Table 6. Forbidden gap of some solids
Material	Eg (eV)
CuYO₂	3.5
Y₃Fe₅O₁₂	2.8
Pt₂Y₃	0
Y₃Co	0
Cu₃YSe₃	0.88
Y₄AlSiNO₈	4.56
B₁₂Y	0
YbS	1.0
YbAlO₃	5.0
YbC₆	0